Fe2O3 (R-3c): Hexagonal lattice constant a of hematite at a quasi-hydrostatic pressure of 25.3 GPa, down from 5.0354 A at ambient pressure | experimental | value 4.8943 A
CoSb3 (Im-3, 293 K): Cubic lattice constant compressed by a pressure of 10.7 GPa at 293 K, down from 9.0206 A at 0.1 GPa in the same run | experimental | value 8.7395 A
FeCo2Si (Fm-3m, powder): Distance from a Cr atom on the Fe site to its 8 nearest Co neighbours in Co2Fe0.7Cr0.3Si (30% of the Fe replaced by Cr); the Fe-Co distance in the same sample is 2.42 A | experimental | value 2.42 A
PtO2 (P42/mnm): Lattice constant c of PtO2 in the orthorhombic CaCl2-type phase (beta-PtO2, Pnnm), the distorted form of rutile: the short axis along the octahedral chains, matching rutile's c (absolute value) | experimental | value 3.138 A
BaTiO3 (P63/mmc, 6-layer polytype, powder): Longer Fe-O bond length (to the oxygens of the shared face) of Fe3+ on the face-sharing Ti(2) site in 6H BaTiO3 with 10% of Ti replaced by Fe, fired at 1250 C | experimental | value 2.02 A
BaTiO3 (P63/mmc, 6-layer polytype, powder): Fe-O bond length of Fe3+ on the corner-sharing Ti(1) site in 6H BaTiO3 with 10% of Ti replaced by Fe, fired at 1250 C | experimental | value 1.99 A
ZnGeN2 (Pna21, powder): Long in-plane orthorhombic lattice constant (b in standard Pna21) of ZnGeN2 with mostly disordered Zn and Ge, grown at 758 C; disorder shortens it from 6.450 A in fully ordered material grown at 914 C | experimental | value 6.383 A
Mg3BN3 (P63/mmc, powder): Lattice constant b (middle axis) of the high-pressure orthorhombic Pmmm phase, one formula unit per cell, formed from the hexagonal P63/mmc phase (a = 3.5445 A, c = 16.0354 A, two formula units) | experimental | value 3.1336 A
Pt (Fm-3m): Cubic lattice constant of fcc Pt compressed to 14.7 ± 1.7 GPa (ruby scale, helium medium) at room temperature, down from 3.92268 A at ambient pressure | experimental | value 3.8609 A
KrF2 (P42/mnm, 148 K): Lattice constant a of KrF2 in its low-temperature I4/mmm form (alpha-KrF2, Z = 2) instead of P42/mnm, at -125 degC | experimental | value 4.179 A
Ce (Fm-3m): Lattice constant c of orthorhombic Cmcm (alpha-uranium type) alpha'-Ce at 7.5 GPa and room temperature | experimental | value 5.1603 A
C2H8N2 (P21/c, 296 K): Lattice constant a of 1,2-diaminoethane phase I-alpha (P21/c, Z=2, the form that also freezes at ambient pressure) under 0.15 GPa at 296 K | experimental | value 5.078 A
Al2O3 (R-3c, powder, 77 K): Mean Cr-O bond length around Cr on the Al site in Al1.55Cr0.45O3 (22.5% of Al replaced), against a mean Al-O length of 1.915 A in pure Al2O3 | experimental | value 1.965 A
ZrO2 (P42/nmc, powder, 295 K): Lattice constant a (primitive tetragonal cell) of zirconia with 3 mol% Y2O3 under 12.4 GPa of hydrostatic pressure, down from 3.611 A at zero pressure | experimental | value 3.549 A
Mg3BN3 (P63/mmc, powder): Lattice constant a (shortest axis) of the high-pressure orthorhombic Pmmm phase, one formula unit per cell, formed from the hexagonal P63/mmc phase (a = 3.5445 A, c = 16.0354 A, two formula units) | experimental | value 3.0933 A
BaTiO3 (P63/mmc, 6-layer polytype, powder): Shorter Fe-O bond length (to the corner-sharing oxygens) of Fe3+ on the face-sharing Ti(2) site in 6H BaTiO3 with 10% of Ti replaced by Fe, fired at 1250 C | experimental | value 1.88 A
Bi2TeSe2 (R-3m, powder): lattice constant c (hexagonal axes) of the R-3m phase at a pressure of 0.4 GPa, the lowest measured | experimental | value 29.136 A
ZrSi2 (Cmcm, film): Mean second-shell Zr-Zr distance (±0.02 Å) in C49 ZrSi2 with 20% of the Si replaced by Ge, at room temperature; it is 3.67 Å in pure ZrSi2 and grows with Ge content | experimental | value 3.68 A
CaF2 (Fm-3m, nanostructure): Er-F first-shell bond length around Er3+ on the Ca site in CaF2 with 0.5 mol% Er (8 F neighbours), shorter than the host's Ca-F bond | experimental | value 2.27 A
Sr(MnAs)2 (P-3m1, 5 K): Lattice constant c (P-3m1 cell) of SrMn2As2 at 5 K, in the collinear antiferromagnetic state with spins antiparallel from one Mn plane to the next; the value itself, not a change; uncertainty 0.01 A | experimental | value 7.24 A
Pd (Fm-3m, 300 K): Cubic lattice constant a of fcc Pd compressed to 29.6 GPa at 300 K (quasi-hydrostatic, KCl medium) | experimental | value 3.751 A
InTe (I4/mcm, powder, 80 K): Bond length from Se on a Te site to its two nearest, tetrahedrally coordinated In atoms, with 30% of the Te in InTe replaced by Se (uncertainty 0.003 A; the In-Te bond in pure InTe is 2.821 A by EXAFS) | experimental | value 2.605 A
Ru (P63/mmc, film): Spacing between neighbouring close-packed Fe planes along the growth axis in hcp-stacked (0001) Fe/Ru superlattices, the Fe being pseudomorphic on Ru; obtained from the superlattices' mean plane spacing plotted against their mean composition | experimental | value 2.075 A
TiN (Fm-3m, film): (200) lattice plane spacing d200 (half the cubic lattice constant) of the B-free TiN0.87 reference film of a series in which B replaces N; the spacing itself, not a change | experimental | value 2.129 A
SbSeI (Pnma): Spacing of the (200) planes (half of lattice constant a) when 50% of the Se in SbSeI is replaced with S; down from 4.354 A in pure SbSeI in the same study | experimental | value 4.296 A
InSb (F-43m, film): Relaxed cubic lattice constant of InSb1-xBix extrapolated linearly to x = 1 (zinc-blende InBi), from films with up to 2.4% of the Sb replaced by Bi; the lattice expands linearly with Bi content (uncertainty 0.010 A) | experimental | value 6.626 A
Si (Fd-3m, film, 4.2 K): Wavelength of the no-phonon band-edge exciton emission (excitonic gap) of relaxed Si1-xGex at nominal Ge fraction x = 0.15, at 4.2 K; a longer wavelength means a narrower gap | experimental | value 11286 A
CaMoO4 (I41/a): Lattice constant c of scheelite CaMoO4 under a hydrostatic pressure of 2.49 GPa, down from 11.425 A at ambient pressure | experimental | value 11.301 A
SbSI (Pnma): (040) interplanar spacing (Pnam axes; a quarter of the 10.1 A axis, across the chains) of SbSI with a quarter of its S (not I) replaced by Se, up from 2.536 A in undoped SbSI | experimental | value 2.555 A
VO2 (P42/mnm, nanostructure, 380 K): Lattice constant c of rutile VO2 with a nominal 2% of V replaced by W, at 380 K; larger than the 2.8516 A of undoped rutile VO2 measured at 355 K in the same study | experimental | value 2.8679 A
LaRhO3 (Pnma, film, 12 nm): Out-of-plane pseudocubic lattice parameter of undoped LaRhO3 relaxed on LaAlO3, the x = 0 reference of a La1-xSrxRhO3 film series | experimental | value 3.98 A
CdO (Fm-3m, powder, 295 K): Nearest-neighbour Cd-O distance in CdO with 80% of the Cd replaced by Ca, at room temperature (2.347 A in pure CdO) | experimental | value 2.38 A